Energy gap
- BiMnVO5: 1.8 eV
- Bi2Sn2O7: 2.75 eV
- MgTa2O6: 4.28 eV
- Nd4Se3O4: 1.87 eV
- LaZrO2N: 2.8 eV
- Ti3GaO: 0 eV
- TiO2 (rutile): 3.0 eV
- CsNdTa2O7: 4.4 eV
- SbO2: 3.26 eV
- MgSiO3: 8.8 eV